Take the band gap of KY(WO₄)₂ to be 4.3 eV. The band gap of Rh₃Y₇ is 0 eV, as it is metallic. Y₂InSbO₇ possesses a band gap of 2.62 eV. Ge₂Y has no band gap: it is a metal. Ba₂YNbO₆'s band gap is about 3.8 eV. What is the band gap of YFe₄P₁₂? It has none, as it is a metal.